Values from experiment

In the laboratory, Dy3FeGaS7 (P63, powder) shows a unit cell of a = 9.61 Å, c = 6.09 Å.
In the laboratory, NiSe2 (Pa-3) shows a unit cell of a = 5.96 Å, 17.7 Å³ per atom.
According to lab measurements, Sm2Zr2O7 (Fd-3m, powder, cubic pyrochlore) has a unit cell of a = 10.59 Å.
In the laboratory, MnBr2 (P-3m1) shows a unit cell of a = 3.87 Å, c = 6.27 Å.
According to lab measurements, SiO2 (Cc) has a unit cell of 14.7 Å³ per atom.
According to lab measurements, Pb2SnSbO6.5 (Fd-3m) has a unit cell of a = 10.56 Å.
In the laboratory, ErVB4 (Pbam, polycrystal) shows a unit cell of a = 5.97 Å, b = 11.56 Å, c = 3.44 Å.
In the laboratory, Sm3GaO6 (Cmc21) shows a unit cell of a = 9.07 Å, b = 11.41 Å, c = 5.52 Å, 14.3 Å³ per atom.
In the laboratory, Cr0.20Zr0.80N0.73 (Fm-3m, film) shows a unit cell of a = 4.49 Å.
In the laboratory, Ca2GeO4 (I41/acd, powder, Ruddlesden-Popper n=1, octahedrally rotated, 300 K) shows a unit cell of a = 5.24 Å, c = 23.82 Å.
In the laboratory, C16H28CuN2O2 (C2/c, 173 K) shows a unit cell of 9.1 Å³ per atom.
According to lab measurements, C10H8Cl4N2Pd (P-1, 150 K) has a unit cell of a = 3.9 Å, b = 7.66 Å, c = 11.74 Å.
In the laboratory, Ti2.73Zr0.27SiC2 (P63/mmc, hexagonal 312 MAX phase) shows a unit cell of a = 3.09 Å, c = 17.77 Å.
In the laboratory, Li3Sb (Fm-3m) shows a unit cell of a = 6.56 Å, 17.6 Å³ per atom.
According to lab measurements, BaRh2As2 (I4/mmm, tetragonal ThCr2Si2 type) has a unit cell of a = 4.05 Å, c = 12.77 Å.
In the laboratory, Nb7B4C4 (Immm) shows a unit cell of a = 3.15 Å, b = 3.22 Å, c = 32.26 Å, 10.9 Å³ per atom.
According to lab measurements, Sc3InC (Pm-3m, powder) has a unit cell of a = 4.54 Å.
According to lab measurements, YAgTe2 (P-421m) has a unit cell of a = 7.13 Å.
In the laboratory, SbF3 (Ama2) shows a unit cell of a = 7.26 Å, b = 7.46 Å, c = 4.95 Å, 16.8 Å³ per atom.
In the laboratory, Nd2SbO2 (I4/mmm, 293 K) shows a unit cell of c = 13.55 Å.
According to lab measurements, Ni50Ti15Hf35 (Cmcm, 295 K) has a unit cell of a = 3.12 Å, b = 9.6 Å, c = 4.08 Å.
In the laboratory, Re2Rh (P63/mmc) shows a unit cell of a = 2.75 Å, c = 4.39 Å.
In the laboratory, H13RuN5Cl2O2 (C2/m) shows a unit cell of 9.6 Å³ per atom.
According to lab measurements, Na0.78Cu0.22Fe0.11Mn0.67O2 (P63/mmc, powder, P2-type layered hexagonal) has a unit cell of a = 2.91 Å, c = 11.17 Å.